Sr₂ZnCu₂(SeO)₂
Bandgap: 2.16 eV

SrTa₂O₆ (orthorhombic)
Bandgap: 4.4 eV

Sr₄Ta₂O₉
Bandgap: 4.81 eV

SrZn₂P₂
Bandgap: 1.7 eV

SrIr₄In₂Ge₄
Bandgap: 0.25 eV

Sr₂V₂Se₃O₁₃
Bandgap: 2.96 eV

SrGe₂O₃S₂
Bandgap: 3.73 eV

Sr2Ni0.2Zn0.8TeO6
Bandgap: 4.05 eV

SrPdGe₃
Bandgap: 0 eV

strontium monoaluminate (SrAl₂O₄)
Bandgap: 6.5 eV